Reported measurements

MnSnIr (F-43m) | measured | unit cell a = 6.182 Å, 19.69 Å³ per atom